Experimental results

Q: What unit cell has been measured for NdScO3 (Pnma, orthorhombic perovskite, Pnma setting)?
A: a = 5.776 Å, b = 8.003 Å, c = 5.576 Å.

Task: give the experimental result for CuS (P63/mmc, 55 K).
Answer: unit cell a = 3.782 Å, c = 16.29 Å, 16.82 Å³ per atom

Task: give the experimental result for BaNa2V2CoO8 (P-3m1, 293 K).
Answer: unit cell a = 5.549 Å, c = 7.074 Å, 13.47 Å³ per atom

Q: What unit cell has been measured for BN (P63/mmc, powder, hexagonal layered, AA' stacking, 300 K)?
A: a = 2.507 Å, c = 6.671 Å.

Q: What unit cell has been measured for CuGaSe2 (I-42d, chalcopyrite)?
A: a = 5.613 Å, c = 11.022 Å.

Task: give the experimental result for BaMnPF (P4/nmm, powder).
Answer: unit cell a = 4.179 Å

Task: give the experimental result for Pd0.95Te1.00As0.05 (P63/mmc).
Answer: unit cell a = 4.115 Å, c = 5.643 Å

Q: What unit cell has been measured for SiC (P3m1)?
A: a = 3.079 Å, c = 47.849 Å, 10.34 Å³ per atom.

Task: give the experimental result for CeSbTe (Pnma).
Answer: unit cell a = 19.04 Å, b = 4.352 Å, c = 4.366 Å, 30.15 Å³ per atom

Q: What unit cell has been measured for LiYbO2 (I41/amd, powder, tetragonal, stretched diamond Yb lattice, 1.5 K)?
A: a = 4.382 Å, c = 10.062 Å.

Task: give the experimental result for C4H9NO2S (P-1, 100 K).
Answer: unit cell a = 5.168 Å, b = 5.496 Å, c = 11.306 Å

Q: What unit cell has been measured for Hf9Ni11 (I4/m, polycrystal)?
A: a = 9.801 Å, c = 6.532 Å.